According to lab measurements, TiFeH2 (P2/m) has a unit cell of 7.78 Å³ per atom.

In the laboratory, Nb0.3Ta0.7S2 (R3m, 3-layer polytype) shows a unit cell of a = 3.338 Å, c = 17.9 Å.

In the laboratory, Sb2Os (Pnnm) shows a unit cell of a = 5.941 Å, b = 6.687 Å, c = 3.211 Å, 21.26 Å³ per atom.

According to lab measurements, Y3Ir (Pnma, powder, cementite Fe3C-type orthorhombic, Pnma setting) has a unit cell of a = 7.247 Å, b = 9.276 Å, c = 6.404 Å.

According to lab measurements, GdInCu4 (F-43m, powder, 295 K) has a unit cell of a = 7.233 Å.

In the laboratory, C9H11NO3 (P21, 294 K) shows a unit cell of 9.02 Å³ per atom.

According to lab measurements, Al6B5O15F3 (P63/m) has a unit cell of a = 8.556 Å, c = 8.175 Å, 8.94 Å³ per atom.

According to lab measurements, C12H7Br2N (P21, 296 K) has a unit cell of 11.95 Å³ per atom.

In the laboratory, RbAu(SO4)2 (P-1) shows a unit cell of a = 4.236 Å, b = 4.975 Å, c = 8.89 Å.

According to lab measurements, Sr2Cu(PO4)2 (C2/m) has a unit cell of a = 11.515 Å, b = 5.075 Å, c = 6.574 Å.

In the laboratory, MgV2O6 (C2/m, powder) shows a unit cell of a = 9.279 Å, b = 3.502 Å, c = 6.731 Å.

According to lab measurements, YTlPd (P-62m) has a unit cell of a = 7.748 Å, c = 3.751 Å, 21.67 Å³ per atom.